E_g(La₃AsS₅Br₂) = 2.83 eV. Cs₂InAgBr₆ is a semiconductor with a band gap of 2.36 eV. Another example is Rb2SnBr5.5I0.5, with a band gap of approximately 2.29 eV. CsPb₂Br₅ is characterized by a band gap of 3.4 eV.